What is the bandgap of CsBa2SnS4Cl? It is about 2.6 eV. Cs3Sb1.7Bi0.3Cl9 is characterized by a bandgap of about 2.85 eV.